The band gap is 2.44 eV for Tb4GaSbS9, 0 eV for SrPt2Sb2, 4.02 eV for Ca2Sb2O7, 0.4 eV for RhAsSb, 1.82 eV for Co(SbO3)2 and 4.0 eV for Sr2Sb2O7.